Table 7. Bandgap of some solids
Material	$E_g$ (eV)
Zn4B6O13	5.8
UIr2Zn20	0
ZnCdSe2	2.1
zinc selenide	2.7
Zn0.07Cd0.93S	2.5
zinc iodide (ZnI2)	4.75